The valence and conduction bands of U₃Ni₃Sb₄ are separated by 0.27 eV. With a band gap of approximately 2.22 eV, antimony sulfide bromide is a semiconductor. Co(SbO₃)₂'s band gap is about 1.82 eV. Li₃Sb (hexagonal)'s band gap is 1.0 eV. Going from gallium(III) antimonide (GaSb) to Y₂InSbO₇, the band gap rises from 0.7 eV to 2.62 eV. InSb₂Se₄Br is a semiconductor. Its band gap is around 1.35 eV. The conduction band of Ca₅Al₂Sb₆ lies 0.5 eV above its valence band. Na₂KSb is a semiconductor whose band gap is 1.0 eV. Consider BaMn₂Sb₂, which has a band gap of 0.41 eV.